Au0.5Pt0.5 is a metallic conductor, and has no bandgap. AuGa₂ is a metal (Eg = 0 eV). With a bandgap of 2.79 eV, K₂Au₄CdS₄ is a semiconductor. For Au, the bandgap is zero.